What is the band gap of Gd2Sn2O7? It is approximately 4.9 eV.

For GdBi2ClO4, $E_g$ = 2.34 eV.